Laboratory data

formula & method & value [1e-6 1/K] \\
\hline
Ti (P6/mmm, 300 K): Volume thermal expansion coefficient of omega-Ti at 300 K under a pressure of 8.1 GPa (approximate); lower than the 25.09e-6 1/K measured at ambient pressure in a separate experiment & experiment & 14.8 \\
SiC (F-43m, 4-layer polytype, 300 K): Volume thermal expansion coefficient at 300 K of SiC with hexagonal 4H (P63mc) instead of zinc-blende stacking (the hexagonal phase's own value, not a difference) & experiment & 7.057 \\
AlCr2C (P63/mmc, 298 to 1073 K): In-plane (a-axis) linear thermal expansion coefficient of Cr2(Al,Ge)C over 25-800 degC, which stays essentially unchanged (within ±1e-6 1/K) as Ge replaces Al from Cr2AlC to Cr2GeC & experiment & 14 \\
Ti (P63/mmc, polycrystal, in the basal plane, 300 K): Linear thermal expansion coefficient along a of Ti after the change from hcp to the omega phase (P6/mmm), at 300 K and ambient pressure (hcp Ti from the same stock: 9.37e-6 1/K along a) & experiment & 8.44 \\
SiC (F-43m, 6-layer polytype, along c, 300 K): Linear thermal expansion coefficient along c at 300 K of SiC with hexagonal 6H (P63mc) instead of zinc-blende stacking (the hexagonal phase's own value, not a difference) & experiment & 2.255 \\
HgS (F-43m, in the basal plane, 293 to 473 K): Linear thermal expansion coefficient of HgS in the cinnabar (P3121) structure, perpendicular to the c axis, between 20 and 200 degC (the cinnabar phase's own value, not a difference from zinc blende) & experiment & 18.1 \\
GeTe (R3m, polycrystal): Mean linear thermal expansion coefficient of the rhombohedral phase, below its transition to cubic, with 5% of the Ge in GeTe replaced by Mg; up from 11.2e-6 1/K in undoped GeTe & experiment & 16.6 \\
Ti (P63/mmc, polycrystal, along c, 300 K): Linear thermal expansion coefficient along the c axis of omega-Ti (P6/mmm) at 300 K and ambient pressure; hcp alpha-Ti measured in the same way has 6.51e-6 1/K, so the change from hcp to omega raises it & experiment & 8.25 \\